Measured properties

Task: give the experimental result for GaP (F-43m).
Answer: positron lifetime 223 ps

Task: give the experimental result for Al (Fm-3m).
Answer: positron lifetime 165 ps

Task: give the experimental result for GaN (P63mc, at 10 K, on a single crystal).
Answer: positron lifetime 166 ps

Task: give the experimental result for In (I4/mmm).
Answer: positron lifetime 193 ps

Q: What positron lifetime has been measured for AlN (P63mc, roughly, at a low temperature, by positron annihilation spectroscopy, on a bulk crystal)?
A: 155 ps.

Q: What positron lifetime has been measured for InP (F-43m)?
A: 242 ps.

Task: give the experimental result for Cu (Fm-3m).
Answer: positron lifetime 112 ps

Q: What positron lifetime has been measured for ZnO (P63mc, on a single crystal)?
A: 170 ps.